Table 2. Band gap of some solids
Material	$E_g$ (eV)
Rh2O3 (I)	1.4
DyMn2O5	1.78
BiOIO3	3.2
distrontium magnesium disilicate (Sr2MgSi2O7)	7.0
strontium tin oxide (SrSnO3)	4.16
La3TaO7	4.6